With a forbidden gap of around 1.51 eV, Cd0.9766Zn0.0234Te is a semiconductor. Cadmium(II) oxide is characterized by a forbidden gap of 0.84 eV. The accepted value for the forbidden gap of Cd0.56Mg0.44Se is approximately 2.7 eV. Cd0.5Ca0.5O is a semiconductor with a forbidden gap of about 2.83 eV.